Laboratory data

TePb (Fm-3m): Solubility limit of Ag replacing Pb in rock-salt PbTe, as the largest fraction x in the Pb1-xAgxTe solid solution (temperature not stated) by measurement -> value 0.007 x in Pb1-xAgxTe